By experiment, one obtains for C10H10Br2O2 (Cc, 295 K) a unit cell of a = 5.451 Å, b = 18.595 Å, c = 11.426 Å.
By experiment, one obtains for LuV6Sn6 (P6/mmm, 295 K) a unit cell of a = 5.498 Å, c = 9.185 Å.
Measurements on NO2 (Im-3) yield a unit cell of a = 7.77 Å, 13.03 Å³ per atom.
Measurements on MnHO2 (Pnma) yield a unit cell of a = 10.667 Å, b = 2.871 Å, c = 4.554 Å, 8.72 Å³ per atom.
Measurements on Pb0.995In0.005Te (Fm-3m, nanostructure) yield a unit cell of a = 6.452 Å.
By experiment, one obtains for CaTiO3 (Pnma, 295 K) a unit cell of b = 7.641 Å.
By experiment, one obtains for LiH5C3O2 (P21/c, 298 K) a unit cell of 9.64 Å³ per atom.
Measurements on HoPt2 (Fd-3m) yield a unit cell of a = 7.586 Å, 18.19 Å³ per atom.